Cu0.7Zn0.3 is a metal (E_g = 0 eV).

The valence and conduction bands of Y0.667Cu3Ti4O12 are separated by about 1.8 eV.

With a band gap of 1.7 eV, KHfCuS3 is a semiconductor.

For Sr2ScO3CuSe, the band gap is about 2.95 eV.

Cu2V2O7 is known to have a band gap of about 2.2 eV.

The accepted value for the band gap of Cu1.95Zn1.1Sn0.96Se4 is 1.01 eV.